Pb7Bi4Se13
Bandgap: 0.29 eV

Bi4O7
Bandgap: 1.82 eV

bismuth iodide (BiI3)
Bandgap: 1.7 eV

BiOBr0.625I0.375
Bandgap: 1.84 eV

holmium bismuthide
Bandgap: 0 eV

bismuth silicon oxide (Bi12SiO20)
Bandgap: 3.25 eV

Al2Ag2Bi2S3Cl8
Bandgap: 2.2 eV

AgBi(PS3)2
Bandgap: 1.7 eV

C24H66N6O3Bi3I17
Bandgap: 1.59 eV

Bi2Pt
Bandgap: 0 eV